The valence and conduction bands of Pb2.2Sn0.8O4 are separated by 2.5 eV.

Pb9Sb8S21 has a 1.5 eV band gap.

PbI2's band gap is approximately 2.32 eV.

PbS possesses a band gap of 0.41 eV.

How wide is the band gap in Tl4PbTe3? It's approximately 0.19 eV.

The band gap in In(PO3)3 amounts to about 5.6 eV.

HfOsP is a metallic conductor, and has no band gap.

CsPbPSe4 and MnPSe3 have band gaps of 2.08 and 2.27 eV, respectively.

$E_g$(RhP2) = 1.0 eV.